For Pb2VO2(SeO3)2Cl, the gap is around 2.41 eV.

CuNb2O6's gap is 1.9 eV.

Consider Ba3Y4O9, which has a gap of 5.59 eV.

SrGa2O4 exhibits a gap of 4.7 eV.

Take the gap of Li2WO4 to be about 4.1 eV.

With a gap of about 4.74 eV, Ni3(PO4)2 is a wide-gap material.